CsMg0.25W1.75O6 is characterized by a bandgap of 3.5 eV. The bandgap in Ba3In2Cu2Se2O5 amounts to approximately 1.32 eV.